The valence and conduction bands of BiOBr0.125I0.875 are separated by 1.75 eV. La2IOs2 is a metal (E_g = 0 eV). Tin diiodide (SnI2) has a wider gap (2.4 eV) than bismuth oxyiodide (BiOI) (1.79 eV). The gap in lithium iodide (LiI) amounts to 6.1 eV. What is the gap of SnSe0.67S0.3I0.03? It is about 0.97 eV. It takes about 1.2 eV to lift an electron across the gap of rhodium triiodide (RhI3). The accepted value for the gap of lanthanum oxide iodide (LaOI) is approximately 4.82 eV. Nb3Se12I is a narrow-gap material whose gap is 0.2 eV. With a gap of about 1.8 eV, Pb5S2I6 is a semiconductor.